When AlNi (Pm-3m, (100) face) is measured, the Knoop hardness is 2.14 GPa.
When SiO2 (C2/c, polycrystal, load 4.9 N) is measured, the Knoop hardness is 9.6 GPa.
When InP (F-43m) is measured, the Knoop hardness is 4.51 GPa.
When Cu3Sn (Cmcm, polycrystal, load 0.098 N) is measured, the Knoop hardness is 5.44 GPa.
Researchers measured AlN (P63mc, 295 K) and found that its Knoop hardness is 12 GPa.
Researchers measured Y2O3 (Ia-3, polycrystal) and found that its Knoop hardness is 7.06 GPa.
Researchers measured PbCl2 (Pnma, load 1.96 N) and found that its Knoop hardness is 0.304 GPa.
When GaP (F-43m) is measured, the Knoop hardness is 9.5 GPa.